The band-gap energy is 1.59 eV for Cu6GeWSe8 and 1.37 eV for Cu7GeSe5I.